Table 2. Forbidden gap of some solids
Material	$E_g$ (eV)
Sb2Te3	0.3
Pb5Sb8S17	1.5
Sr2InSbO6	4.2
Nb3Sb	0
GaSb	0.7
IrAsSb	0.4
Sn2SbS2I3	1.5
Ba4In8Sb16	0.1
Ba4SiSb2Se11	1.43
SbTaO4	3.7